Experimental results

Researchers measured KFeSiO4 (Pna21, powder) and found that its unit cell is b = 9.192 Å.
When Yb2Ni3B6 (Cmmm) is measured, the unit cell is a = 7.627 Å, b = 8.604 Å, c = 3.443 Å, 10.27 Å³ per atom.
When Rb3PbCl5 (Pnma) is measured, the unit cell is a = 8.635 Å, b = 15.731 Å, c = 8.389 Å, 31.65 Å³ per atom.
Researchers measured C8H12 (C2/c, 103 K) and found that its unit cell is b = 6.072 Å.
Researchers measured Mn3Si (Fm-3m, cubic DO3 (ordered Fe3Al type)) and found that its unit cell is a = 5.722 Å.
When B5H9 (P41) is measured, the unit cell is a = 10.201 Å, c = 9.996 Å, 9.29 Å³ per atom.
When Nb3Ga (Pm-3n) is measured, the unit cell is a = 5.164 Å, 17.21 Å³ per atom.
Researchers measured TmS (Fm-3m) and found that its unit cell is a = 5.417 Å.